Another example is BaHfN₂, with a gap of approximately 2.17 eV. For HfRe₂, the gap is zero. BaHf0.365Zr0.635S3 has a 1.89 eV gap. Hafnium disulfide (HfS₂) is a semiconductor. Its gap is 1.96 eV. Hafnium mononitride (HfN) is a metallic conductor, and has no gap. The gap of cesium hexachlorohafnate is 5.6 eV.